CaSnN₂ is a semiconductor. Its energy gap is around 2.3 eV.

For RhSn₂, the energy gap is zero.

For Tl0.8In0.8Sn0.2Se2, the energy gap is 1.79 eV.

With an energy gap of 2.5 eV, Pb2.2Sn0.8O4 is a semiconductor.

Take the energy gap of Cs₂SnI₂Cl₂ to be 2.62 eV.

Rb₂Sn₄S₉ exhibits an energy gap of approximately 2.56 eV.